Thallium(I) chloride exhibits a gap of 3.2 eV.

What is the gap of La3Se4Cl? It is 1.75 eV.

For Cs3Sb0.96Bi1.04Cl9, the gap is approximately 2.83 eV.

What is the gap of Rb4CuSb2Cl12? It is 0.9 eV.

It takes around 0.85 eV to lift an electron across the gap of gadolinium sesquichloride.

NH4Zn2BO3Cl2 is an insulator whose gap is 6.53 eV.

Lead chloride fluoride has a gap of 5.2 eV.

For Hg3S2Cl2, the gap is approximately 2.56 eV.

The gap of Ba4Ge3S9Cl2 (2.91 eV) is narrower than that of BaBiClO2 (3.71 eV).